For EuGePt, the band gap is zero.

Cs2PtI6 is a semiconductor with a band gap of about 1.3 eV.

PtZr is metallic, so its band gap is 0 eV.

Pt2Y3 is a metal (E_g = 0 eV).